For yttrium orthoferrite (YFeO3), E_g = 2.6 eV. Consider Lu0.5Yb0.5VO4, which has a band gap of 3.66 eV.